{"formula": "Rh (Fm-3m): Relative change of the fcc lattice parameter of Rh-Pt solid solutions with composition, (1/a) da/dc, as applied to the alloy with 53 at.% Pt; positive means that the lattice expands as Pt replaces Rh", "source": "measured", "value [per unit atomic fraction]": 0.028}